Yttrium aluminum garnet (Y3Al5O12) is characterized by a band gap of 6.5 eV.

For Pt2Si2Y, the band gap is zero.

Take the band gap of yttrium(III) phosphide to be 1.0 eV.

Os2Y is a metallic conductor, and has no band gap.

The accepted value for the band gap of YVO3 is approximately 1.7 eV.

YRuO3 has a band gap of approximately 0.07 eV.

YGa2 has no band gap: it is a metal.

The band gap of Y3Pt4Ge13 is 0 eV, as it is metallic.

YSi3Ni is a metal, with no band gap.

Another example is YZnAsO, with a band gap of approximately 1.9 eV.